| Compound | Eg (eV) |
|---|---|
| Ba0.999Eu0.001ClI | 6.26 |
| LaOI | 4.82 |
| PbI2 | 2.32 |
| Cs4PbI6 | 3.38 |